NaSnP
Band gap: 0.95 eV

NaTePO5
Band gap: 3.83 eV